Reported measurements

Experiments find that K6Sn3As5 (Pmmn) has a unit cell of a = 10.728 Å, b = 14.8 Å, c = 10.934 Å, 31.00 Å³ per atom.
Experiments find that Ti1.036Fe0.964H1.7 (Cmmm) has a unit cell of a = 6.238 Å.
Experiments find that CsGeBiS4 (P21/c, 153 K) has a unit cell of 28.72 Å³ per atom.
Experiments find that CrIr3 (Fm-3m) has a unit cell of a = 3.801 Å.
Experiment gives Pb2SnO4 (P42/mbc, tetragonal description, ambient phase) a unit cell of a = 8.728 Å, c = 6.297 Å.
Experiment gives TbHSe (P-6m2) a unit cell of c = 3.907 Å.
Experiment gives K2AgSb (C2221) a unit cell of a = 8.29 Å, b = 10.44 Å, c = 6.28 Å, 33.97 Å³ per atom.
Experiments find that Al2NiO4 (Fd-3m, powder) has a unit cell of a = 8.049 Å.
Experiments find that SiSe2 (Ibam) has a unit cell of a = 5.998 Å, b = 9.669 Å, c = 5.851 Å, 28.28 Å³ per atom.
Experiment gives AlH18C6N2Cl3 (Pnma, 203 K) a unit cell of a = 9.645 Å, b = 9.994 Å, c = 12.918 Å, 10.38 Å³ per atom.
Experiment gives HgH5C6Br2N2 (P-1, 100 K) a unit cell of 13.71 Å³ per atom.
Experiments find that Fe2P2H4O9 (P21/c, 297 K) has a unit cell of 9.85 Å³ per atom.
Experiment gives DyCrO3 (Pnma, powder, 295 K) a unit cell of a = 5.526 Å, b = 7.562 Å, c = 5.27 Å.
Experiments find that C6H5AlCl2O (P-1, 120 K) has a unit cell of 12.94 Å³ per atom.
Experiments find that C16H18N8NiO2 (P-1, 100 K) has a unit cell of a = 6.59 Å, b = 11.102 Å, c = 12.36 Å.
Experiment gives Cs4PbI6 (R-3c, powder, trigonal zero-dimensional halide, hexagonal setting, 298 K) a unit cell of a = 14.568 Å, c = 18.311 Å.
Experiments find that C12H9S (P21/c, 90 K) has a unit cell of 9.52 Å³ per atom.
Experiment gives Ti2Al0.1Cu0.9N (P63/mmc) a unit cell of a = 3.026 Å, c = 13.402 Å.
Experiment gives GdSi3 (I4/mmm, powder, 295 K) a unit cell of a = 7.232 Å, c = 10.936 Å.
Experiment gives Ta (P42/mnm, tetragonal beta-uranium type) a unit cell of a = 10.194 Å, c = 5.313 Å.
Experiments find that K3InAs2 (Ibam) has a unit cell of a = 7.821 Å, b = 14.759 Å, c = 6.936 Å.
Experiment gives Gd2Mo5O18 (Pbcn, 296 K) a unit cell of a = 19.246 Å, b = 9.441 Å, c = 9.345 Å, 16.98 Å³ per atom.
Experiment gives NaErO2 (C2/c) a unit cell of 13.45 Å³ per atom.
Experiment gives SmGeRu (Pnma) a unit cell of a = 7.165 Å, b = 4.476 Å, c = 7.152 Å, 19.11 Å³ per atom.
Experiments find that NaC6Br4O2 (P21/c, 100 K) has a unit cell of 17.77 Å³ per atom.
Experiment gives Y2S3O12 (Pbcn) a unit cell of a = 12.74 Å, b = 9.168 Å, c = 9.261 Å, 15.91 Å³ per atom.
Experiment gives CoRuMnSi (Fm-3m) a unit cell of a = 5.786 Å.
Experiments find that CuInSe2 (I-42d, nanostructure) has a unit cell of a = 5.79 Å, c = 11.62 Å.
Experiments find that C2H5N4Cl (P21, 293 K) has a unit cell of 11.28 Å³ per atom.
Experiments find that C23H12OS2 (C2, 292 K) has a unit cell of 10.74 Å³ per atom.
Experiments find that C21H28N2O4 (C2/c, 295 K) has a unit cell of a = 10.656 Å, b = 8.429 Å, c = 22.31 Å.
Experiments find that V2Zn3TePb3O14 (P321, 293 K) has a unit cell of a = 8.608 Å, c = 5.186 Å, 14.47 Å³ per atom.